Reported measurements

composition, source, ordered moment [μB]
"Mn2AlB2 (Cmmm, at 1.6 K, by neutron diffraction, for Mn)", experimental, 0.71
"FeSb2O4 (P42/mbc, roughly, at 4.2 K, by neutron diffraction, on a powder, for Fe)", experimental, 3.8
"Ce(CuGe)2 (I4/mmm, powder, for Ce, 1.6 K)", experimental, 1.05
"NaMnBi (P4/nmm, powder, for Mn, 16 K)", experimental, 4.5
"Nd2Zr1.952Ti0.048O7 (Fd-3m, doped, pyrochlore, for Nd, 0.06 K)", experimental, 1.19
"UNiGa (P-62m, for U, 10 K)", experimental, 1.26
"RbMnAs (P4/nmm, at 10.6 K, by neutron diffraction, for Mn)", experimental, 4.05
"CoCl2 (R-3m, for Co)", experimental, 3
"Ca2MnGaO5.05 (Pnma, for Mn)", experimental, 3.61
"RbAg2Fe(VO4)2 (P-3, powder, for Fe, 1.5 K)", experimental, 3.3
"ErVO3 (Pnma, for Er, 1.6 K)", experimental, 8.2
"NdMnSi2 (Cmcm, for Mn)", experimental, 2.25
"Lu2V2O7 (Fd-3m, powder, for V, 5 K)", experimental, 0.97
"Sr3Fe2O5Cl2 (I4/mmm, powder, for Fe)", experimental, 4.4
"DyRh2Si2 (I4/mmm, powder, for Dy)", experimental, 9.9
"NpFe2 (Fd-3m, polycrystal, for Fe)", experimental, 1.35
"Ca2FeReO6 (P21/c, give or take 0.2, in one of two coexisting monoclinic phases, at 2 K, by neutron diffraction, on a powder, for Fe)", experimental, 4
"UN (Fm-3m, rocksalt, for U)", experimental, 0.75
"Ca2FeMoO6 (P21/c, for Fe)", experimental, 4
"Ca2CoSi2O7 (P-421m, give or take 0.2, at 2 K, by neutron diffraction, on a single crystal, for Co)", experimental, 3.1
"RbMnAs (P4/nmm, powder, for Mn, 10.6 K)", experimental, 4.05
"Tb3Co11B4 (P6/mmm, for Co)", experimental, 0.5
"MnGeCoNi (Fm-3m, for Co, 6 K)", experimental, 0.97
"Co2B (I4/mcm, tetragonal I4/mcm, for Co)", experimental, 0.76
"ErP (Fm-3m, at a low temperature, by neutron diffraction, for Er)", experimental, 5.7
"Sr2FeO4 (I4/mmm, the largest in a cycloid that falls to 1.9 μB, at 1.8 K, by neutron diffraction, on a powder, for Fe)", experimental, 3.5
"EuCrO3 (Pnma, powder, for Cr, 3.5 K)", experimental, 2.4
"Nd2Ru2O7 (Fd-3m, at 0.4 K, by neutron diffraction, on a powder, for Nd)", experimental, 1.54
"Fe3Sn (P63/mmc, for Fe)", experimental, 2.2
"LaFeO3 (Pnma, powder, for Fe, 43 K)", experimental, 4.65
"NpIn3 (Pm-3m, for Np, 4 K)", experimental, 1.5
"LiCrSi2O6 (P21/c, by neutron diffraction, for Cr)", experimental, 2.06